The band gap is 2.3 eV in Nb₂Sn₂O₇, against 1.86 eV in Bi₂ClIO₂.